## Hf2Rh (Fd-3m, 295 K): Nuclear quadrupole interaction frequency omega_Q (magnitude, proportional to the local electric field gradient) at trace 181Ta impurity atoms in Hf2Rh at room temperature, for the higher-frequency of the measured Ta environments
Measured results
value: 239 Mrad/s

## In7Pd3 (Im-3m, polycrystal, 823 K): Fundamental nuclear quadrupole frequency (magnitude; it measures the local, axially symmetric electric field gradient) at trace 111Cd atoms substituting on the In(4) site of In7Pd3, the site with 4 atoms per formula unit (16f), at 550 °C
Measured results
value: 52.8 Mrad/s